Consider RuS1.96, which has a forbidden gap of about 1.38 eV. Ruthenium tetraphosphide (RuP₄) is known to have a forbidden gap of around 0.38 eV.